KVO3
Band gap: 3.1 eV

Cd2BiVO6
Band gap: 2.78 eV

LaVSb3
Band gap: 0 eV

VMoO5
Band gap: 1.6 eV